Band gap
- CsPbBr0.3Cl2.7: 2.86 eV
- ditellurium bromide (Te2Br): 0.6 eV
- antimony selenobromide: 1.84 eV
- cesium europium tribromide: 2.9 eV